Values from experiment

formula, source, value [Mbar]
"W (Im-3m, 295 K): Volume compression of bcc W under hydrostatic pressure up to 100 kbar at room temperature: zero-pressure isothermal bulk modulus K0 = -V dP/dV (positive: the volume shrinks as pressure rises), from a Birch-Murnaghan fit to X-ray P-V data with K0' fixed at the ultrasonic value", experimental, 3.07
"CaO (Fm-3m, 295 K): Zero-pressure bulk modulus of CsCl-type (B2, Pm-3m) CaO at room temperature, 1.3 ± 0.2 Mbar with K' = 3.5, extrapolated from compression data up to 1.35 Mbar; rocksalt CaO has 1.11 Mbar (K' = 4.2) in the same study", experimental, 1.3